PdGa5 is a metal (Eg = 0 eV). SrPd2P2 has a bandgap of 0 eV. It is a metal.